| Crystal | Bandgap (eV) |
|---|---|
| Li3GaN2 | 4.15 |
| Dy4GaSbS9 | 2.58 |
| Cd2GaAgS4 | 2.28 |
| GdMnO3 | 1.2 |
| Gd2SnSe5 | 1.7 |
| Gd2O3 | 5.3 |